Values from experiment

formula	value (measured) [%]
Re (P63/mmc, (0001) face): Change in the spacing between the second and third atomic layers of the clean Re(0001) surface, relative to the bulk spacing of 2.23 Å (positive is an expansion; uncertainty ±0.8%)	2.3
RbI (Fm-3m, powder): Volume decrease of RbI at its pressure-induced rock-salt to CsCl-type transition near 4 kbar, as a percentage of the rock-salt volume at the transition. Positive means contraction	13.9
Si (Fd-3m, film): Rise in electron mobility of arsenic-implanted Si under the biaxial in-plane tension of a Si0.7Ge0.3 underlayer, relative to unstrained Si (positive = higher when strained; lower end of the reported range of about 20-30%; strain value not stated)	20
CaGeO3 (P-1): Share of tetrahedral site T1 occupied by Si in wollastonite-type CaGeO3 with 15% of all Ge replaced by Si (above 15% means that Si prefers this site)	20.9